Cs₄MnSb₂Cl₁₂ is a semiconductor whose energy gap is 2.98 eV. It takes 2.5 eV to lift an electron across the energy gap of caesium auride. Another example is Cs₂Cd₃Te₄, with an energy gap of 2.45 eV. The valence and conduction bands of Cs₃ZnI₅ are separated by approximately 4.33 eV. Caesium telluride (Cs₂Te) is known to have an energy gap of approximately 3.3 eV. Cs₂HgSe₂(H₂O)₂ has a 2.4 eV energy gap. CsCdSmSe₃ has an energy gap of 2.47 eV. CsOs₂O₆ has an energy gap of 0 eV. It is a metal. It takes around 4.1 eV to lift an electron across the energy gap of cesium cadmium bromide. The accepted value for the energy gap of caesium silver antimony bromide is about 1.64 eV.